Eu₂CuO₄ has a 1.7 eV energy gap.

How wide is the energy gap in strontium yttrium tantalate (Sr₂YTaO₆)? It's 4.7 eV.

The energy gap in silver(I) selenite (Ag₂SeO₃) amounts to around 3.72 eV.

Eg(Sr(SbO₃)₂) = 5.0 eV.

The conduction band of Bi₄B₂O₉ lies 3.02 eV above its valence band.

It takes about 2.8 eV to lift an electron across the energy gap of Ba₃In₂O₆.

The valence and conduction bands of manganese orthotellurate are separated by 2.6 eV.

Another example is diindium trioxide (In₂O₃), with an energy gap of around 2.8 eV.

SiH0.8O0.1Cl0.1 is a semiconductor. Its energy gap is about 2.53 eV.

For Ti0.9532V0.0468O2, the energy gap is approximately 3.12 eV.